AgI (wurtzite)
Forbidden gap: 3.0 eV

CeAl4Ni
Forbidden gap: 0 eV